Experimental results

ZrO2 (P21/c, powder, monoclinic) was studied experimentally, and its highest zone-centre phonon equals 753 cm⁻¹.